composition	value (measured) [eV]
TiN (Fm-3m): Binding energy below the Fermi level (approximate) of the N-vacancy defect state in rocksalt TiNx, which fills as the nitrogen content decreases	2
In2O3 (Ia-3, powder): Activation energy (±0.1 eV) of the high-temperature electrical conductivity of In2O3 in air, up to 1400 °C, attributed to non-stoichiometric decomposition (oxygen loss); an Arrhenius slope of conductivity, not the formation energy of one oxygen vacancy	1.5
AlCuS2 (I-42d, nanostructure): Bowing coefficient b of the measured band gap of CuAl(1-x)Fe(x)S2 nanocrystals over x = 0 to 1, as the gap falls from 3.48 eV (CuAlS2) to 0.53 eV (CuFeS2); in the usual convention a positive b puts the gap b*x*(1-x) below the straight line between the ends	1.59
CaF2 (Fm-3m, 10 K): Photon energy of the peak of the first (lowest) Cd2+ absorption band in CaF2 with dilute Cd on Ca sites (about 0.1-0.3 mol%), at 10 K. Assigned to transitions from the fluorine valence-band top to the Cd 5s level; it lies below the host's exciton edge, so Cd lowers the absorption onset	9.25